The energy gap is 0 eV for AgTe₄Au, 1.7 eV for AgCd₂GaSe₄, 1.6 eV for Ag₅SbS₄, 0.43 eV for Ag₈GeTe₆, 2.05 eV for RbZnAgS₂ and 2.0 eV for Ga0.25Al0.75As.